Another example is Gd₃Ga₅O₁₂, with a band gap of approximately 5.7 eV. La₃SnGa₅O₁₄ is known to have a band gap of about 4.6 eV. Ga0.997B0.003Se is characterized by a band gap of about 1.96 eV. Ga₅V₂ is a metallic conductor, and has no band gap. The accepted value for the band gap of Cu0.59Ga0.575Ge0.42S2 is approximately 2.41 eV. It takes about 1.84 eV to lift an electron across the band gap of LiGa0.55In0.45Te2.